composition	value (lab-measured) [GPa]
PbF2 (Pnma): Pressure at which cubic fluorite PbF2 transforms to the orthorhombic Pnma (cotunnite) phase on compression; Pnma is the high-pressure side and is retained on release	0.4
In2O3 (Pbca, powder): Onset pressure of the transition from corundum-type R-3c In2O3 to the Pbca (Rh2O3-III type) phase on compression at room temperature, by Raman scattering; the two phases coexist up to 26 GPa	12.4
Zr2CS (P63/mmc, 295 K): Isothermal bulk modulus K = -V dP/dV at zero pressure (positive: the cell volume shrinks under pressure), from a third-order Birch-Murnaghan fit with K' = 4.0 to pressure-volume data up to 46 GPa at room temperature; uncertainty 4 GPa	186
CrSBr (Pmmn): Critical pressure of the first structural phase transition out of the ambient Pmmn phase on compression, seen as changes in the Raman and infrared phonons (proposed pathway Pmmn to P21/m to P2/m)	7.6
As2S3 (P21/c, powder, monoclinic layered orpiment, 300 K): isostructural transition, from change in conductivity slope	24.4
CeAuSb2 (P4/nmm, ZrCuSi2-type tetragonal at ambient pressure): onset of new magnetic phase 1 from the antiferromagnetic phase at low temperature	2.1
AgO (P21/c): Lower bound of the pressure at which AgO undergoes its first-order structural transition on compression (applied pressure, not biaxial strain); the transition lies between 16.1 and 19.7 GPa	16.1
LaAlO3 (Pm-3m): Bulk modulus (-V dP/dV) of cubic LaAlO3 at a hydrostatic pressure of 14.8 GPa, from a third-order Birch-Murnaghan fit to cubic-phase volumes up to 63 GPa with K' = 3.4	265.3
BaSO4 (Pnma, powder, barite-type orthorhombic, 300 K): onset of Pnma to P212121 transition, He medium	27
MoTe2 (Pmn21, orthorhombic Td to monoclinic 1T'): Td to 1T', complete disappearance of Td at low temperature	1.2
BeO (P63mc): Bulk modulus, -V dP/dV, fitted to the fall of the cell volume under hydrostatic pressure up to 5.0 GPa, with K' fixed at 4 (positive: the volume shrinks as pressure rises)	212
Ga2O3 (C2/m, powder): Approximate pressure at which monoclinic β-Ga2O3 begins to transform irreversibly to corundum-type α-Ga2O3 on compression, seen in impurity luminescence measured at 85 K (nearly complete at about 19 GPa; an observed onset, not the equilibrium pressure)	10
Sr2RuO4 (I4/mmm, tetragonal layered perovskite, 4 K): uniaxial stress along [100] at the Lifshitz transition (negative = compression), Sample 2, independent force calibration	-0.8
AgInTe2 (I-42d): Pressure at which the chalcopyrite (I-42d) phase of AgInTe2 starts to reappear on decompression from the cation-disordered orthorhombic Cmcm high-pressure phase (not R3m or P-4m2), which forms at 3-4 GPa on compression	0.55
Sn (I41/amd): Pressure above which hcp tin appears, forming from the bcc phase, when tin (β-Sn at ambient pressure) is compressed at room temperature	157
AlHO2 (Pmn21, powder): Bulk modulus of the AlO6 octahedron in the 74% deuterated crystal, from the fall of its volume over 0 to 9.2 GPa (K' fixed at 4)	197
Li2IrO3 (C2/m, alpha, layered honeycomb): dimerization transition	3.8
ZnF2 (P42/mnm, powder, CaCl2-type to HP-PdF2-type, 300 K): CaCl2-type (Pnnm) to HP-PdF2-type (Pa-3), onset on compression	10.4
SnAs (Fm-3m): Pressure at which rock-salt (NaCl-type) SnAs transforms to the CsCl-type structure on compression (approximate)	32
NiPS3 (C2/m, powder, slipped monoclinic (HP-I) to trigonal (HP-II)): structural transition HP-I (C2/m) to HP-II (P-31m)	27
RbI (Fm-3m): Hydrostatic pressure at which rock-salt (B1) RbI transforms to the CsCl-type (B2) structure	0.404
LiLuF4 (I41/a, powder, 295 K): Pressure at which scheelite LiLuF4 (I41/a) transforms on compression at room temperature to the fergusonite structure (C2/c); the transition is reversible and tricritical, and no other phase appears up to 19.5 GPa	10.7
InTe (I4/mcm): Pressure of the first structural transition of tetragonal InTe on compression, where the ambient-pressure structure is lost	6
CsF (Fm-3m, powder): Zero-pressure bulk modulus K0 of the high-pressure CsCl-type (B2, Pm-3m) phase of CsF, extrapolated by a third-order Birch-Murnaghan fit (K0' = 5.18) to room-temperature volumes from above 5 GPa to 120 GPa; the value for that phase itself, not a difference from rocksalt; uncertainty 1.3 GPa	29.746
NbO2 (I41, powder, distorted rutile (beta)): beta-NbO2 to baddeleyite-related monoclinic NbO2, onset on compression	8
Si3N4 (P63/m, powder): Approximate pressure at which beta-Si3N4 (P63/m) transforms reversibly to delta-Si3N4 on compression at room temperature	41
GaN (P63mc, 300 K): Pressure at which wurtzite GaN transforms to the rocksalt structure on compression at 300 K	47
Si (Cmcm, powder): Pressure at which the beta-tin phase is first detected on quasi-hydrostatic compression of open-framework Si24 at room temperature (onset on rising pressure, not an equilibrium boundary; Si24 stays the main phase up to 18 GPa)	13.8
Sr3Ir2O7 (Ccce, n=2 Ruddlesden-Popper): structural phase transition under pressure	54
Fe (Im-3m, 300 K): Elastic constant C66 = (C11 - C12)/2 of iron after the change from bcc to hcp (epsilon), under 24 GPa of pressure at 300 K; the value for the hcp phase itself, not a difference	147
TiO2 (Pbcn, powder, TiO2-II (columbite type) to baddeleyite-type, 300 K): onset of baddeleyite-type phase on compression, from TiO2-II, minor rutile and residual brookite	12
RuBr3 (R-3, powder, alpha, rhombohedral honeycomb layered, 0 K): alpha to alpha' structural dimerization, zero-temperature value	1.3